Some typical values of the band gap are 1.91 eV for potassium trivanadate (KV3O8), 4.0 eV for La2NiO4, 4.05 eV for Mg(SbO3)2, 2.0 eV for PrO2, 3.25 eV for tellurium(VI) oxide (TeO3) and 2.61 eV for Na3BiO4.